Reported measurements

formula	unit cell (experimental)
Ce2Ir3Sb4 (Pnma, orthorhombic Pr2Ir3Sb4 type, Pnma setting, 300 K)	a = 16.166 Å, b = 4.565 Å, c = 10.948 Å
CuInS0.4Se1.6 (I-42d)	a = 5.747 Å, c = 11.432 Å
BaCu2As2O8 (P21/c)	13.88 Å³ per atom
Li2MgCl4 (Fd-3m, powder, inverse spinel)	a = 10.401 Å
TiAl (P4/mmm)	c = 4.075 Å
SrGe8As10 (Cmce)	a = 14.561 Å, b = 10.645 Å, c = 11.428 Å
EuZn2Sb2 (P-3m1)	a = 4.494 Å, c = 7.615 Å
Sr2BN2Cl (Pnma)	a = 12.408 Å, b = 4.161 Å, c = 9.17 Å, 19.73 Å³ per atom
BaMnO3 (R-3m, powder, 15R rhombohedral, hexagonal setting, 300 K)	a = 5.698 Å, c = 35.335 Å
LaRh2As2 (P4/nmm, tetragonal CaBe2Ge2-type)	a = 4.313 Å, c = 9.879 Å
Sc1.995Fe0.005TiO5 (Cmcm)	a = 3.851 Å, b = 10.127 Å
Zr3Al4C6 (R3m, powder)	a = 3.318 Å, c = 48.977 Å
NaNbCu2S4 (Ama2, 293 K)	a = 7.451 Å, b = 18.416 Å, c = 5.542 Å, 23.76 Å³ per atom
C15Bi2O15W3 (P-1)	a = 6.927 Å, b = 10.853 Å, c = 17.25 Å
Na2WO4 (Fd-3m, powder, 298 K)	a = 9.13 Å
Ti5Si3 (P63/mcm)	a = 7.452 Å, c = 5.142 Å
H3LiIr2O6 (C2/m, powder, 295 K)	a = 5.349 Å, b = 9.243 Å, c = 4.873 Å
C10H14B2Cl4N2O4Pt (P-1, 293 K)	11.96 Å³ per atom
RbNa2Mn3P4ClO14 (C2/c, 293 K)	13.37 Å³ per atom
Sb2Te2.64Se0.36 (R-3m)	a = 4.246 Å, c = 30.339 Å
Cs2Ni3S4 (Fmmm)	a = 5.934 Å
Ba2MgWO6 (Fm-3m)	a = 8.112 Å, 13.35 Å³ per atom
Co0.5Zn0.5Al2O4 (Fd-3m)	a = 8.088 Å
LaFeAsO (P4/nmm, powder, ZrCuSiAs-type tetragonal)	a = 4.034 Å, c = 8.745 Å
FeH12C2N2Cl4 (Pccn, 105 K)	a = 7.169 Å, b = 7.169 Å, c = 19.064 Å, 11.66 Å³ per atom
H4C3N (P21/c, 183 K)	9.54 Å³ per atom
TaH8C6SN2Cl5 (P21/c, 223 K)	14.85 Å³ per atom
K2HgBr2N2O12 (Pnnm)	a = 7.254 Å, b = 14.17 Å, c = 5.656 Å, 15.30 Å³ per atom
K2NaH6N3 (P42/m)	a = 7.004 Å, c = 12.362 Å, 12.64 Å³ per atom
Cu4FeGe2S7 (C2, 296 K)	c = 8.342 Å
CH6ON6 (P21/c, 298 K)	8.50 Å³ per atom
Sb0.94As1.06 (R3m)	a = 4.066 Å, c = 10.889 Å